Table 9. Band gap of some solids
Material	$E_g$ (eV)
H₂O	7.4
Bi₂O₂(OH)(NO₃)	3.24
NH₄Zn₂BO₃Cl₂	6.53
Ba1.8H2.6I	3.1